Values from experiment

As measured, ZnGeP2 (I-42d) is found to have a nanoindentation hardness of 12 GPa.